Measured properties

## Na2MgS2O12H8 (P21/c, powder, at 589 nm, middle principal value)
Measured results
refractive index: 1.488

## CaMgAsO4F (C2/c, at 589 nm, least principal value)
Measured results
refractive index: 1.64

## CaSi2(BO4)2 (Pnma, at 589 nm, middle principal value)
Measured results
refractive index: 1.635

## Cs2CrO4 (Pnma, powder, at 589 nm, least principal value)
Measured results
refractive index: 1.75

## Cs2CuS2O14H12 (P21/c, powder, at 589 nm, least principal value)
Measured results
refractive index: 1.504

## ZnN2H6Cl2 (Imma, powder, at 589 nm, middle principal value)
Measured results
refractive index: 1.618

## CaF2 (Fm-3m, powder, at 589 nm)
Measured results
refractive index: 1.433

## Tl2ZnS2O14H12 (P21/c, powder, at 589 nm, greatest principal value)
Measured results
refractive index: 1.615

## NH4CoF3 (Pm-3m, powder, at 589 nm)
Measured results
refractive index: 1.506

## CsSbF6 (R-3, powder, at 589 nm, along c)
Measured results
refractive index: 1.406

## BaAl2Si2O8 (C2/c, at 589 nm, middle principal value)
Measured results
refractive index: 1.589

## MgF2 (P42/mnm, at 1083 nm, in the basal plane, 293 K)
Measured results
refractive index: 1.3731